Experimental results

Researchers measured Dy2Ti2O7 (Fd-3m) and found that its electronic permittivity is 5.

When CeO2 (Fm-3m) is measured, the electronic permittivity is 5.3.

When Sb2Se3 (Pnma, film) is measured, the electronic permittivity is 14.

When InCuTe2 (I-42d, along c) is measured, the electronic permittivity is 8.7.

When CsCl (Pm-3m) is measured, the electronic permittivity is 2.7.

When KBr (Fm-3m) is measured, the electronic permittivity is 2.3.

Researchers measured SiO2 (P3121, alpha-quartz, in the basal plane) and found that its electronic permittivity is 2.3.

Researchers measured GaN (P63mc, film, wurtzite, in the basal plane, 300 K) and found that its electronic permittivity is 5.

Researchers measured KZnF3 (Pm-3m) and found that its electronic permittivity is 2.2.

When CdCr2S4 (Fd-3m, normal cubic spinel, 300 K) is measured, the electronic permittivity is 7.

Researchers measured CaTiO3 (Pnma) and found that its electronic permittivity is 5.7.

Researchers measured NaV2O5 (Pmmn, along a, 300 K) and found that its electronic permittivity is 4.9.

Researchers measured La2CuO4 (Cmce) and found that its electronic permittivity is 6.

When KMgF3 (Pm-3m) is measured, the electronic permittivity is 1.9.

When Cd0.9Zn0.1O (Fm-3m, rock-salt) is measured, the electronic permittivity is 5.1.

When MgSiO3 (Pbca, along b, 60 K) is measured, the electronic permittivity is 2.7.

When Ga2O3 (C2/m, along a, by spectroscopic ellipsometry, on a single crystal) is measured, the electronic permittivity is 3.5.

When PbTe (Fm-3m) is measured, the electronic permittivity is 33.